With a forbidden gap of 1.79 eV, Tl0.8In0.8Sn0.2Se2 is a semiconductor.

Dy₄O₄Se₃ is known to have a forbidden gap of around 1.32 eV.

InCuSeS and CsZnYSe₃ have forbidden gaps of 1.2 and 2.41 eV, respectively.

Mg₂GeSe₄ is a semiconductor. Its forbidden gap is 2.02 eV.

The forbidden gap of TlBiP₂Se₆ is 1.23 eV.